[measured] CuInSe2 (I-42d, from a fit to gaps between 11 and 300 K, by optical absorption, on a single crystal): temperature slope of the gap = -0.112 meV/K
[measured] AlN (P63mc, at 295 K): temperature slope of the gap = -0.58 meV/K